The band-gap energy is 0.24 eV for Mg3Sb1.1Bi0.9 and 0 eV for NdOs₄Sb₁₂.